Band gap
- Cu0.645Ga0.615Ge0.38S2: 2.28 eV
- Ge12Pt4Th: 0 eV
- Si0.068Ge0.916Sn0.016: 0.71 eV
- Ca3GeO: 0.8 eV
- Cd12Ge17B8O58: 4.27 eV
- TaGe1.5Si0.5: 0 eV